How wide is the band gap in K2CdSnS4? It's around 2.2 eV.

The conduction band of CdIn2Se4 (α) lies around 1.51 eV above its valence band.

Cd0.95Mn0.05Te has a 1.66 eV band gap.

The band gap of YbCdSn is 0 eV, as it is metallic.

Cd0.97Be0.03Te is a semiconductor with a band gap of 1.61 eV.

Consider Ca0.95Mn0.05MoO4, which has a band gap of approximately 3.76 eV.